SnS1.74Se0.26
Band gap: 1.92 eV

PbSe0.5Te0.5
Band gap: 0.3 eV

CuGa0.75In0.25Se2
Band gap: 1.46 eV

niobium(IV) selenide
Band gap: 0 eV

Mo6Se8
Band gap: 0 eV

Cu2.05Mn0.98Sn0.99Se4
Band gap: 1.21 eV